How wide is the energy gap in Pb0.975Na0.025Se0.5S0.25Te0.25? It's 0.28 eV.

The energy gap of Pb4SCl6 is 2.5 eV.

OsS2 is a semiconductor whose energy gap is around 2.0 eV.

The accepted value for the energy gap of RbBiGeS4 is about 2.23 eV.